Measured properties

compound, source, value [10^-3 emu/mol]
"Mn2Nb (P63/mmc): Pauli spin susceptibility of C14 NbMn2, extrapolated to 0 K from a fit that separates a small Curie-Weiss impurity term. The compound stays paramagnetic from 298 K down to 3 K, with no ferromagnetic or antiferromagnetic order of the Mn spins found", measured, 1.73